{"formula": "Si2H6Se (P43212)", "source": "lab-measured", "unit cell": "a = 8.36 Å, c = 15.4 Å, 14.95 Å³ per atom"}
{"formula": "SrC2O10N8H12Cl2 (P-1, 153 K)", "source": "lab-measured", "unit cell": "10.60 Å³ per atom"}